{"formula": "NiS (P63/mmc): Measured volume compressibility of NiAs-type NiS, -(1/V) dV/dP; positive means the volume shrinks under pressure (temperature not stated)", "source": "measured", "value [1e-3 1/kbar]": 1.1}
{"formula": "HgI (I4/mmm, 295 K): Relative pressure coefficient (1/ν)(dν/dP) of the Hg-Hg stretching A1g Raman mode of Hg2I2 (113 cm-1 at ambient pressure), under hydrostatic pressure in the tetragonal phase below 9 kbar, at room temperature; positive means the mode stiffens on compression", "source": "measured", "value [1e-3 1/kbar]": 3.8}